Ce₃In is a metallic conductor, and has no band gap. What is the band gap of CeCoSi? It has none, as it is a metal.